The accepted value for the band gap of PbFe2Te4 is about 0.55 eV. For FePd3, the band gap is zero. With a band gap of approximately 2.2 eV, Fe2O3 is a semiconductor. Zr2Fe is a metal (E_g = 0 eV). FeGe is a metal, with no band gap. ZnFe2O4 is a semiconductor. Its band gap is 1.9 eV.